composition	value (experimental) [mol%]
LaTaO4 (P21/c, powder): Approximate solubility limit of Y on the La site of monoclinic LaTaO4 made at 1673 K, above which the cell volume stops changing and YTaO4 separates	10